composition, source, value [1e-7 1/atm]
"Pd (Fm-3m, polycrystal, 273 K): Pressure coefficient of the specific electrical conductivity of Pd, d ln(sigma)/dp = -d ln(rho)/dp, at 273 K under hydrostatic pressure up to about 2100 atm, corrected for the wire's compression; positive means the resistivity falls with pressure", experimental, 24.6